PrPt2B2C is a metal, with no bandgap.

Pr is metallic, so its bandgap is 0 eV.

The bandgap of BaPrCuS3 is around 2.1 eV.

The bandgap of PrZnAsO (1.9 eV) is narrower than that of PrFeO3 (1.99 eV).

Pr2Ru2O7 is a narrow-gap material. Its bandgap is approximately 0.25 eV.